The band-gap energy is 1.9 eV for Y₂Ti₂O₅S₂, 2.4 eV for TiIrSb, 2.39 eV for TlPb2Br0.5I4.5, 0.42 eV for TlFeTe₂, 1.88 eV for Tl₃Bi₃(PS₄)₄, 1.3 eV for Tl₂SnSe₃, 2.1 eV for Tl₄GeS₄, 0 eV for Tl₅Te₃, 1.56 eV for TlSbS₂ and 1.23 eV for TlBiP₂Se₆.